| Compound | $E_g$ (eV) |
|---|---|
| Ni₃Si | 0 |
| La₂MnNiO₆ | 1.4 |
| Ni₃V₂O₈ | 2.29 |
| CsNiI₃ | 1.47 |
| U₃Ni₃Sb₄ | 0.27 |
| NiWO₄ | 2.97 |